Values from experiment

[experimental] YOF (R-3m, powder): band gap = 7.2 eV
[experimental] In0.52Al0.48As (F-43m, cathodoluminescence): band gap = 1.4 eV
[experimental] AgAlO2 (R-3m, 3-layer polytype, powder, diffuse reflectance): band gap = 3.2 eV
[experimental] YCrB4 (Pbam, orthorhombic YCrB4 type, X-ray absorption and emission spectroscopy, 300 K): band gap = 0.2 eV
[experimental] LuFe2O4 (R-3m, optical spectroscopy): band gap = 0.5 eV
[experimental] Pb0.88Ge0.12Se (Fm-3m, infrared diffuse reflectance, 295 K): band gap = 0.3 eV
[experimental] Al0.95Ga0.05As0.533Sb0.467 (F-43m, photocurrent onset at room temperature): band gap = 1.6 eV
[experimental] TlBiP2Se6 (P21/c, powder, diffuse reflectance, 295 K): band gap = 1.3 eV
[experimental] GaN (F-43m, film, zincblende, spectroscopic ellipsometry (steady-state reference of time-resolved measurement), 300 K): band gap = 3.2 eV
[experimental] Cu0.75Ag0.2InTe2 (I-42d, powder optical absorption, 295 K): band gap = 0.9 eV
[experimental] SnS2 (P63mc, 4-layer polytype, optical absorption): band gap = 2.2 eV
[experimental] Se0.7Te0.3 (P3121, UV-Vis absorption edge): band gap = 1.2 eV
[experimental] CsSn0.28Ge0.72Br3 (R3m, diffuse reflectance): band gap = 2.3 eV
[experimental] In0.14Ga0.86Sb (F-43m, diffuse reflectance): band gap = 0.6 eV
[experimental] CeV2BiO8 (I41/amd, diffuse reflectance): band gap = 1.7 eV
[experimental] CuGaSe2 (I-42d, nanostructure, optical absorption): band gap = 1.7 eV
[experimental] GaN0.93Sb0.07 (P63mc, film, optical absorption): band gap = 1.8 eV
[experimental] PdPS (Pbcn): band gap = 1.4 eV
[experimental] GaN0.92Sb0.08 (P63mc, film, UV-Vis): band gap = 1.5 eV
[experimental] YbB12 (Fm-3m, face-centered cubic, Arrhenius fit of Hall resistivity): band gap = 0.018 eV
[experimental] ZnSe (P63mc, photoconductivity maximum, 295 K): band gap = 2.8 eV
[experimental] FeSb2 (Pnnm, orthorhombic Pnnm, temperature-dependent optical conductivity, along c): band gap = 0.025 eV
[experimental] CdS (F-43m, film, cubic (zincblende), optical transmission, 300 K): band gap = 2.3 eV
[experimental] HoNbO4 (C2/c, powder, monoclinic fergusonite, UV-vis diffuse reflectance): band gap = 4.9 eV